The band gap in Pb2GeS4 amounts to about 2.29 eV. The band gap of Cu2.10Zn1.02Ge0.77Si0.20Se4 is around 1.41 eV. AgAlGeSe4 possesses a band gap of around 2.02 eV. For ScGe2, the band gap is zero. For Nb5Ge3, the band gap is zero. Another example is Ge0.946Sn0.054, with a band gap of 0.61 eV.